composition, source, value [1]
"La4Ni3O10 (P21/c, powder, monoclinic trilayer Ruddlesden-Popper, 300 K): B' of low-pressure phase", experimental, 4.3